For EuCu2SiS4, $E_g$ = 2.36 eV. SrScCuS3 is known to have a band gap of 2.24 eV. The conduction band of KCu3S2 lies about 1.46 eV above its valence band. The band gap is 3.27 eV in Ba3Sc2Cu2S2O5, against 2.04 eV in Ca2CuO2Cl2. Cu0.7Zn0.3 is a metal ($E_g$ = 0 eV).